TbTaO4 ($E_g$ = 4.0 eV) is a wide-gap material. The accepted value for the energy gap of Cu3O4V is 1.17 eV. NbO2 is known to have an energy gap of approximately 0.88 eV. It takes around 2.24 eV to lift an electron across the energy gap of PbTa2V2O11. CuYO2 has a 3.5 eV energy gap. Li2O ($E_g$ = 8.0 eV) is an insulator. It takes 2.0 eV to lift an electron across the energy gap of Cs2O. For SmTaO4, $E_g$ = 3.68 eV. The accepted value for the energy gap of InSbMoO6 is around 2.9 eV. The energy gap in CsTaWO6 amounts to 3.5 eV.